Values from experiment

| formula | unit cell, measured |
|---|---|
| MnWN2 (P63mc, powder) | a = 2.92 Å |